{"formula": "Eu2SiS4 (P21/m, 100 K)", "source": "measured", "unit cell": "23.93 Å³ per atom"}
{"formula": "RbMgF3 (P63/mmc, 6-layer polytype, 301 K)", "source": "measured", "unit cell": "a = 5.837 Å, c = 14.209 Å"}
{"formula": "MoO2 (P21/c)", "source": "measured", "unit cell": "10.83 Å³ per atom"}
{"formula": "Ba0.6Cs0.4Fe2Se3 (Cmcm, 300 K)", "source": "measured", "unit cell": "a = 9.324 Å, b = 11.817 Å, c = 5.609 Å"}
{"formula": "Li2BH6N (R-3, 298 K)", "source": "measured", "unit cell": "a = 14.48 Å, c = 9.245 Å, 9.33 Å³ per atom"}
{"formula": "CuTeSeCl (P21/c, powder)", "source": "measured", "unit cell": "a = 7.98 Å, b = 4.764 Å"}
{"formula": "Rb2BeO2 (P21/c)", "source": "measured", "unit cell": "a = 7.46 Å"}
{"formula": "Al2SiO5 (Pnnm, 298 K)", "source": "measured", "unit cell": "a = 7.798 Å, b = 7.903 Å, c = 5.557 Å, 10.70 Å³ per atom"}
{"formula": "C11H6N2 (P-1, 100 K)", "source": "measured", "unit cell": "10.80 Å³ per atom"}
{"formula": "SO4 (F-43m)", "source": "measured", "unit cell": "a = 7.07 Å, 17.67 Å³ per atom"}
{"formula": "GeH15C3N3O3 (P312, 296 K)", "source": "measured", "unit cell": "a = 9.232 Å, c = 4.921 Å, 7.26 Å³ per atom"}
{"formula": "C4H4O2 (P-1, 118 K)", "source": "measured", "unit cell": "a = 5.016 Å, b = 6.926 Å, c = 7.084 Å"}
{"formula": "UCuPO (P4/nmm, 153 K)", "source": "measured", "unit cell": "a = 3.782 Å, c = 8.225 Å, 14.70 Å³ per atom"}
{"formula": "HfNiSn (F-43m)", "source": "measured", "unit cell": "a = 6.083 Å, 18.76 Å³ per atom"}
{"formula": "Fe0.62Co0.38 (Im-3m)", "source": "measured", "unit cell": "a = 2.849 Å"}
{"formula": "Cu2NiSnSe4 (I-4, powder)", "source": "measured", "unit cell": "a = 5.665 Å, c = 11.34 Å"}